Experimental results

According to lab measurements, ZrSi (Pnma) has a unit cell of a = 6.97 Å, b = 3.78 Å, c = 5.29 Å, 17.4 Å³ per atom. According to lab measurements, Co4Nb2O9 (P-3c1, powder, 295 K) has a unit cell of a = 5.17 Å, c = 14.13 Å. According to lab measurements, Li2Mn2NiO6 (Cmce) has a unit cell of a = 8.61 Å, b = 4.95 Å, c = 10.06 Å, 9.7 Å³ per atom. According to lab measurements, C5H5O4NS (P212121, 293 K) has a unit cell of a = 6.8 Å, b = 8.76 Å, c = 10.68 Å, 9.9 Å³ per atom. According to lab measurements, GdSi1.67 (P6/mmm, 295 K) has a unit cell of a = 3.87 Å, c = 4.17 Å. According to lab measurements, Ca2Nb2O7 (Pna21) has a unit cell of a = 26.47 Å, b = 7.69 Å, c = 5.49 Å. According to lab measurements, RbUS2O8 (P63/mmc, 296 K) has a unit cell of a = 5.38 Å, c = 13.99 Å, 14.6 Å³ per atom. In the laboratory, C4H7P2O6NS2 (P-1, 193 K) shows a unit cell of 10.7 Å³ per atom. In the laboratory, NaSi2N3 (Cmc21, 293 K) shows a unit cell of a = 9.47 Å, b = 5.5 Å, c = 4.88 Å, 10.6 Å³ per atom. In the laboratory, PH8C5N2ClO4 (P21/c, 293 K) shows a unit cell of 10.6 Å³ per atom. In the laboratory, Pb0.94Sr0.06Zr0.55Ti0.45O3 (Cc, monoclinic tilted perovskite, 12 K) shows a unit cell of a = 10.03 Å, b = 5.75 Å, c = 5.77 Å. In the laboratory, LiBC (P63/mmc, powder) shows a unit cell of a = 2.75 Å, c = 7.05 Å. According to lab measurements, C5H5GaI3N (P-1, 123 K) has a unit cell of a = 7.18 Å, b = 8.9 Å, c = 9.85 Å. According to lab measurements, KNiF3 (Pm-3m) has a unit cell of a = 4.01 Å. According to lab measurements, Ba5Gd8Mn4O21 (I4/m) has a unit cell of a = 14 Å, c = 5.8 Å, 14.9 Å³ per atom. According to lab measurements, Cu0.05Zn0.95Cr2Se4 (Fd-3m, 295 K) has a unit cell of a = 10.49 Å. In the laboratory, Cu3B2O6 (P-1) shows a unit cell of 10.2 Å³ per atom. In the laboratory, TbH3(CO2)3 (R3m, powder) shows a unit cell of a = 10.44 Å, c = 3.97 Å. In the laboratory, C4H12Cl6O4Ta2 (P-1, 100 K) shows a unit cell of a = 8.17 Å, b = 9.06 Å, c = 10.63 Å. In the laboratory, Cr3Ir (Pm-3n) shows a unit cell of a = 4.67 Å, 12.7 Å³ per atom. In the laboratory, CsEuF3 (Pm-3m, powder) shows a unit cell of a = 4.78 Å. In the laboratory, Ru0.85Pt1.15 (Fm-3m) shows a unit cell of a = 3.86 Å. According to lab measurements, K3Sn5Cl3F10 (Cmcm, 173 K) has a unit cell of a = 4.31 Å, b = 19.03 Å, c = 20.73 Å, 20.2 Å³ per atom. In the laboratory, MnFeAlB2 (Cmmm, powder) shows a unit cell of a = 2.93 Å, b = 11.03 Å, c = 2.9 Å.